Table 3. Gap of some solids
Material	E_g (eV)
Sn(IO3)4	3.96
SnS1.76Se0.24	1.95
ZnSnP2 (chalcopyrite)	1.66
Ni3Sn4	0
BaSn2S5	2.35
Gd2Sn2O7	4.9
SnO	0.7
Ag3Sn	0
Ba4Ga4SnSe12	2.16
K2CdSnS4	2.2